Take the band gap of neodymium ditelluride (NdTe₂) to be 0.48 eV.

Neodymium (Nd) is a metal, with no band gap.

$E_g$(neodymium(III) sulfide) = 2.65 eV.

Neodymium ferrite (NdFeO₃) and neodymium sesquioxide (Nd₂O₃) have band gaps of 2.06 and 4.6 eV, respectively.

With a band gap of 1.94 eV, SrNdCuS₃ is a semiconductor.